MnC2(SN)2 has a band gap of 4.2 eV. NbN0.8 is a metal, with no band gap. The valence and conduction bands of tritin tetranitride (Sn3N4) are separated by around 1.55 eV. Copper(II) tetracyanonickelate (CuNi(CN)4) is a semiconductor. Its band gap is 2.7 eV. What is the band gap of tantalum heminitride? It has none, as it is a metal. For MnZn(GeN2)2, $E_g$ = 2.6 eV.